GaAs (P63mc, nanostructure): Linear hydrostatic pressure slope dE0/dP of the direct gap E0 of wurtzite GaAs at room temperature, over 0 to 11.8 GPa (positive means the gap widens under compression), fitted to two Raman resonances and a literature zero-pressure gap of 1.52 eV; +/-0.003 | experimental | value 0.087 eV/GPa
TaCu3Se4 (P-43m, powder): pressure coefficient of the band gap, 0 to 5.5 GPa | experimental | value -0.032 eV/GPa